Experimental results

KTaO3 (Pm-3m) by measurement -> electronic permittivity 4.3
TbFeO3 (Pnma, orthorhombic perovskite, along b, 300 K) by measurement -> electronic permittivity 4.79
GeS (Pnma, along c) by measurement -> electronic permittivity 14.8
Cu2ZnSnSe4 (I-4) by measurement -> electronic permittivity 8.87
MgO (Fm-3m, rocksalt, 295 K) by measurement -> electronic permittivity 2.95
La2CoMnO6 (P21/c, ceramic, monoclinic double perovskite, 300 K) by measurement -> electronic permittivity 3.84
MoO3 (Pnma, film, alpha, orthorhombic layered) by measurement -> electronic permittivity 5.7
Mn2Mo3O8 (P63mc, in the basal plane) by measurement -> electronic permittivity 6.1